Table 3. Energy gap of some solids
Material	$E_g$ (eV)
CeO₂	3.2
BiB₂O₄(OH)	4.28
Nb₈Cu₂O₂₁	1.65
SrSi₂O₂N₂	5.88